Y3Os4Ge13 has no band gap: it is a metal.

GeRh has a band gap of 0 eV. It is a metal.

The valence and conduction bands of SrGeOSe2 are separated by around 3.16 eV.

How wide is the band gap in BaCu2Ge0.3Sn0.7Se4? It's 1.57 eV.